SrIBr is an insulator with a forbidden gap of around 5.7 eV.

Sr2Si5N8 has a wider forbidden gap (4.68 eV) than Sr2FeNbO6 (2.06 eV).

The forbidden gap in Sr2V2O7 amounts to 2.97 eV.